Measurements on SnSe (Pnma, powder) yield a unit cell of a = 11.497 Å, b = 4.151 Å, c = 4.452 Å.
By experiment, one obtains for Nd3GaFeS7 (P63, 293 K) a unit cell of a = 9.904 Å, c = 6.072 Å.